The band gap is 3.1 eV for cesium molybdenyl iodate, 1.7 eV for barium orthoplumbate (Ba2PbO4), 4.28 eV for Nd2SO2, 4.85 eV for Ga2O3 (β), 1.94 eV for Er2Ti2S2O5 and 3.8 eV for BaTi(PO4)2.